Reported measurements

In the laboratory, HgSe (F-43m, 298.15 K) shows a standard entropy of 98 J/(mol K).
In the laboratory, C6Cl4O2 (P21/c, 298.15 K) shows a standard entropy of 258 J/(mol K).